Mg2Si and MgGa2Se4 (I-4) have band gaps of 0.78 and 2.96 eV, respectively. The conduction band of Mg2Ge0.2Si0.8 lies approximately 0.79 eV above its valence band. Li0.02Mg0.99Zr0.99N2 has a band gap of around 2.0 eV. What is the band gap of MgB2? It has none, as it is a metal. MgB7 is a semiconductor whose band gap is about 1.9 eV.